Measured properties

Q: What elastic constant C44 has been measured for BP (F-43m)?
A: 190 GPa.

Q: What elastic constant C44 has been measured for EuO (Fm-3m)?
A: 54 GPa.

Task: give the experimental result for V3Si (Pm-3n, 300 K).
Answer: elastic constant C44 80.9 GPa

Task: give the experimental result for C (Fd-3m, 295 K).
Answer: elastic constant C44 577.6 GPa

Q: What elastic constant C44 has been measured for CdSe (P63mc, at room temperature, on a single crystal)?
A: 13.2 GPa.

Task: give the experimental result for Al2SiO5 (Pnnm).
Answer: elastic constant C44 99.5 GPa

Q: What elastic constant C44 has been measured for Bi2Te3 (R-3m, at room temperature, on a single crystal)?
A: 27.4 GPa.

Q: What elastic constant C44 has been measured for NaAlSi3O8 (P-1)?
A: 25 GPa.